The band gap is 0.86 eV for barium manganese arsenide (BaMn2As2), 1.45 eV for silicon arsenide (SiAs), 0.93 eV for zinc arsenide, 0.81 eV for GaAs0.5Sb0.5, 2.2 eV for GaP0.8As0.2 and 0.72 eV for Ga0.5In0.5As.